Table 3. Energy gap of some solids
Material	E_g (eV)
Cs3Sb0.48Bi1.52Cl9	2.88
KClO4	6.0
PbCl2	4.88
SiH0.8O0.1Cl0.1	2.53
CsSnBr2.01Cl0.99	2.1
CsTl0.9Cl3	2.5